The valence and conduction bands of K7NbAs4 are separated by 1.8 eV.

The conduction band of GeAs2 lies about 1.06 eV above its valence band.

Ga0.25Al0.75As exhibits an energy gap of around 2.0 eV.

LaIrAs has an energy gap of 0 eV. It is a metal.

Cs2Cr3As3 is a metal ($E_g$ = 0 eV).

LiZnAs's energy gap is 1.51 eV.